CaH12CO9 (C2/c, 243 K) | experimental | unit cell 8.24 Å³ per atom
CeAsO4 (I41/a, powder) | experimental | unit cell c = 11.754 Å
AlTeI7 (Pc) | experimental | unit cell 45.50 Å³ per atom
Tb4O4Se3 (C2/m, powder, 295 K) | experimental | unit cell a = 12.503 Å
C8HF6N2O3Os (P-421m, 295 K) | experimental | unit cell a = 11.918 Å, c = 8.201 Å, 13.87 Å³ per atom
Sr1.96Ca0.04NiWO6 (I4/m) | experimental | unit cell a = 5.566 Å, c = 7.923 Å
ZnH5C3N5O3 (Cc, 296 K) | experimental | unit cell 9.62 Å³ per atom
Gd2Cl3 (C2/m) | experimental | unit cell 26.74 Å³ per atom
Li3Co2SbO6 (C2/m, powder) | experimental | unit cell b = 9.039 Å, c = 5.182 Å
Cu7Te4 (P3m1) | experimental | unit cell a = 8.28 Å, c = 7.22 Å, 19.49 Å³ per atom
C14H26NiO6 (P-1) | experimental | unit cell a = 8.923 Å, b = 5.283 Å, c = 9.522 Å
Cs2CoCl4 (Pnma, orthorhombic Pnma, 0.3 K) | experimental | unit cell a = 9.71 Å, b = 7.27 Å, c = 12.73 Å
H11C6NO3 (P21/c, 120 K) | experimental | unit cell 8.39 Å³ per atom
YAu (Pm-3m) | experimental | unit cell a = 3.559 Å, 22.54 Å³ per atom
Sr2BN2Cl (Pnma) | experimental | unit cell a = 12.428 Å, b = 4.168 Å, c = 9.208 Å, 19.87 Å³ per atom
CaSiPt (P21/c, polycrystal) | experimental | unit cell a = 5.889 Å
Na0.71Li0.29VO3 (C2/c) | experimental | unit cell a = 10.349 Å, b = 9.218 Å, c = 5.862 Å
Re (P63/mmc) | experimental | unit cell a = 2.761 Å, c = 4.458 Å, 14.71 Å³ per atom
RbCr2BiO8 (Pnna, 293 K) | experimental | unit cell a = 10.076 Å, b = 13.001 Å, c = 5.774 Å, 15.76 Å³ per atom
Yb4Ge3O9F6 (Cmcm) | experimental | unit cell a = 14.866 Å, b = 10.694 Å, c = 7.028 Å, 12.70 Å³ per atom
SnS (Pnma, film) | experimental | unit cell a = 11.2 Å, b = 4.03 Å, c = 4.26 Å
CaNi2 (Fd-3m, powder, cubic Laves phase) | experimental | unit cell a = 7.252 Å
Li2Ti6O13 (C2/m, powder, 295 K) | experimental | unit cell a = 15.35 Å, b = 3.753 Å, c = 9.146 Å
Sr8Ga15.7Si10.0Ge20.3 (Pm-3n, type-I clathrate) | experimental | unit cell a = 10.638 Å
CdSiO3 (P21/c, 293 K) | experimental | unit cell 12.62 Å³ per atom
K3ErS3O12 (Pc) | experimental | unit cell 15.02 Å³ per atom
TiN (Fm-3m, film) | experimental | unit cell a = 4.23 Å
Cs2CoH12Se2O14 (P21/c, 293 K) | experimental | unit cell 12.40 Å³ per atom
SrPd (Cmcm) | experimental | unit cell a = 4.19 Å, b = 11.31 Å, c = 4.52 Å
Ca0.9988Sr0.0012CO3 (Pnma) | experimental | unit cell a = 5.742 Å
Na4Mo3C3Se4N3O10 (P-1, 110 K) | experimental | unit cell 20.45 Å³ per atom
TiClO (Pmmn) | experimental | unit cell c = 8.06 Å